Laboratory data

| compound | value [A^3 per atom], measured |
|---|---|
| Ir (Fm-3m, powder): Volume per atom of fcc Ir with 25% of the Ir atoms replaced by Ru, at ambient conditions; smaller than the 14.156 A^3 per atom quoted for pure Ir | 14.01 |